Ga0.8In1.2Se3
Band gap: 2.19 eV

Al0.9In1.1Se3
Band gap: 2.3 eV

InN
Band gap: 0.7 eV

CuInS2
Band gap: 1.53 eV